For In2O3, the forbidden gap is 2.8 eV. The forbidden gap is 2.19 eV in Ga0.8In1.2Se3, against 2.17 eV in KInSn2S6. What is the forbidden gap of In? It has none, as it is a metal. InSn is a metal, with no forbidden gap. Take the forbidden gap of TlInSe2 to be 1.21 eV.